Band gap
- Ba2AlSbS5: 2.57 eV
- Ba4In8Sb16: 0.1 eV